CdGa2O4 is a wide-gap material whose bandgap is 3.5 eV. The conduction band of Cu2CdSnSe4 lies 0.94 eV above its valence band. CdMo6S8 is a metal, with no bandgap. The bandgap in CdSnAs2 amounts to around 0.26 eV.